Laboratory data

In the laboratory, HfO2 (P21/c, powder) shows a Young's modulus of 284 GPa.
In the laboratory, Cr3Si (Pm-3n) shows a Young's modulus of 342 GPa.